Ca2InN is a metal, with no bandgap.

Cd0.5Ca0.5O possesses a bandgap of 2.83 eV.

Ca2NiOsO6 is known to have a bandgap of approximately 0.33 eV.

Calcium monotelluride (CaTe) is a wide-gap material whose bandgap is around 4.1 eV.